Laboratory data

Measurements on KAlP2O7 (P21/c) yield a unit cell of 12.34 Å³ per atom. Measurements on SmLiGe2 (Pnma, 200 K) yield a unit cell of b = 3.901 Å. Measurements on Cs6Bi4O9 (P-1) yield a unit cell of 24.97 Å³ per atom. By experiment, one obtains for U5B24Mo10 (Pmmn) a unit cell of a = 3.118 Å, b = 17.897 Å, c = 14.585 Å, 10.43 Å³ per atom. Measurements on Al0.72Ga1.28O3 (R-3c) yield a unit cell of a = 4.906 Å, c = 13.336 Å. Measurements on C8H5BrO4 (P-1, 150 K) yield a unit cell of 11.15 Å³ per atom. By experiment, one obtains for C10H8N14O10 (P-1, 173 K) a unit cell of a = 7.652 Å, b = 7.724 Å, c = 9.008 Å. By experiment, one obtains for Ni2P2S6 (C2/m, monoclinic layered, 293 K) a unit cell of a = 5.816 Å, b = 10.074 Å, c = 6.621 Å. Measurements on CeIr2B2 (Fddd, powder, CaRh2B2-type orthorhombic, 300 K) yield a unit cell of a = 10.648 Å, b = 9.38 Å, c = 6.022 Å. Measurements on Dy3CuGeSe7 (P63, 153 K) yield a unit cell of a = 10.25 Å, c = 6.032 Å, 22.87 Å³ per atom. Measurements on ScCoP (Pnma) yield a unit cell of a = 6.268 Å, b = 3.75 Å, c = 7.05 Å. Measurements on BN (F-43m) yield a unit cell of a = 3.615 Å, 5.91 Å³ per atom. Measurements on MoS0.8Se1.2 (P63/mmc) yield a unit cell of a = 3.232 Å. Measurements on C5H3ClNO2 (C2/m, 293 K) yield a unit cell of 12.38 Å³ per atom. Measurements on MnGa2Se4 (I-4) yield a unit cell of a = 5.676 Å, c = 10.76 Å, 24.76 Å³ per atom. Measurements on Ni57Fe27Ga16 (Pm-3m, cubic gamma phase, 300 K) yield a unit cell of a = 3.605 Å.